Band gap
- KSbP₂S₆: 2.9 eV
- KBr: 7.4 eV
- KSr₄B₃O₉: 3.91 eV
- KBi₃S₅: 1.26 eV